Experimental results

As measured, Mn3Sn (P63/mmc, roughly, at 5 K, by inelastic neutron scattering, on a single crystal) is found to have a highest magnon energy of 100 meV.
Li2CuO2 (Immm, roughly, at 5 K, by inelastic neutron scattering, on a single crystal) was studied experimentally, and its highest magnon energy equals 40 meV.
CaFe2As2 (I4/mmm, roughly, in the slightly orthorhombic low-temperature phase, at 10 K, by inelastic neutron scattering, on co-aligned single crystals) was studied experimentally, and its highest magnon energy equals 200 meV.